TlSn2I5 ($E_g$ = 2.14 eV) is a semiconductor. The band gap in Cs2SnI5.28Br0.72 amounts to 1.29 eV. What is the band gap of C24H56BiI9N4? It is 1.58 eV. CsNiI3 exhibits a band gap of around 1.47 eV.